SmZnAsO's band gap is 1.9 eV. ZnGeN2 possesses a band gap of approximately 3.3 eV. CaMg1.42Zn0.58N2 is a semiconductor. Its band gap is 2.8 eV. For Ag0.25Zn0.75, the band gap is zero. The valence and conduction bands of Cd0.877Zn0.123Te are separated by around 1.58 eV. How wide is the band gap in ZnTiO3? It's approximately 3.1 eV. ZnSe0.5Te0.5 has a band gap of around 2.3 eV. Consider ZnSnO3, which has a band gap of 3.5 eV. Cu1.96Zn0.99Ge0.28Si0.74Se4 has a 1.86 eV band gap. UIr2Zn20 has no band gap: it is a metal.